Experimental results

compound & method & value [GPa] \\
\hline
CdCr2O4 (Fd-3m, cubic normal spinel, 300 K): structural transition from cubic spinel, from anomaly in crystal-field excitations & experiment & 15 \\
GaN (P63mc): Bulk modulus of the high-pressure rocksalt phase of GaN (uncertainty 28 GPa), against 187(7) GPa for the wurtzite phase of the same bulk-crystalline sample & experiment & 208 \\
PrO2 (Fm-3m, nanostructure, 295 K): Approximate pressure at which nanocrystalline fluorite PrO2 begins to transform to an orthorhombic alpha-PbCl2-type phase on compression at room temperature, marked by the appearance of new Raman peaks & experiment & 33 \\
CdS (F-43m, nanostructure): Approximate pressure at which ball-milled zinc-blende CdS nanoparticles transform to the rock-salt phase on compression (nanoparticles; much higher than the roughly 3 GPa of bulk CdS) & experiment & 6 \\
FeO2 (Pa-3, powder, pyrite-type, 300 K): onset of high-spin to low-spin (S=0) transition of Fe on compression & experiment & 50 \\
Ba2N (R-3m, powder, 295 K): Pressure at which Ba2N transforms on compression at room temperature from the anti-CdCl2 structure (R-3m) to the anti-CdI2 structure (P-3m1), with no pressure medium & experiment & 2 \\
ZrH2 (I4/mmm, powder): Zero-pressure isothermal bulk modulus B0 (± 6 GPa) from a third-order Birch-Murnaghan fit of cell volume against hydrostatic pressure up to 34.9 GPa, with fitted B0' = 7.7 & experiment & 119 \\
B2Mo (R-3m, powder, 295 K): Zero-pressure bulk modulus K0 = -V dP/dV of rhombohedral MoB2, from the fall of cell volume with pressure up to 24.1 GPa at room temperature (fitted with K0' = 6.4) & experiment & 314 \\
C2H10N2O5 (P21212): Hydrostatic pressure at which negative linear compressibility sets in for ammonium oxalate monohydrate: below it all three axes shrink, above it one axis lengthens with rising pressure, without a phase transition & experiment & 5.1 \\
AlH3 (R-3c): Shrinkage of the alpha-AlH3 cell volume under pressure (not biaxial strain), given as the zero-pressure bulk modulus K0 = -V dP/dV of an equation-of-state fit (K0' = 3.5) to high-pressure X-ray data; positive means the volume falls as pressure rises & experiment & 42.3 \\
BeO (P63mc): Pressure at which wurtzite BeO begins to transform to the rocksalt structure on static compression; the wurtzite phase persisted alongside up to 175 GPa & experiment & 137 \\
Sr(AlSi)2 (P-3m1, powder, 300 K): Zero-pressure bulk modulus B0 = -V dP/dV of trigonal SrAl2Si2, from a Murnaghan fit to the measured fall of cell volume with hydrostatic pressure at 300 K, with B0' fitted too and equal to 5 (uncertainty 9 GPa) & experiment & 64 \\
CeVO4 (I41/amd, powder, zircon, 300 K): zircon to monazite on compression & experiment & 5.6 \\
YVO4 (I41/amd, 295 K): Pressure at which zircon-type YVO4 transforms irreversibly to the scheelite-type structure on compression at room temperature & experiment & 7.5 \\
MgWO4 (P2/c, powder, wolframite): onset, wolframite to triclinic CuWO4-type & experiment & 17.1 \\